Table 8. Gap of some solids
Material	Eg (eV)
PdS2	0.7
CaCe2S4	2.15
Cu2Sn3S7	0.93
CrAg(PS3)2	1.32